Table 4. Band gap of some solids
Material	$E_g$ (eV)
Cd0.9482Zn0.0518Te	1.54
Zn0.07Cd0.93S	2.5